Ta₂Ge
Band gap: 0 eV

Li₂In₂GeSe₆
Band gap: 2.3 eV

Cu0.645Ga0.615Ge0.38S2
Band gap: 2.28 eV

Si0.068Ge0.916Sn0.016
Band gap: 0.71 eV

Cu₆Ge₆O₂₄H₁₂
Band gap: 3.76 eV

CePt₄Ge₁₂
Band gap: 0 eV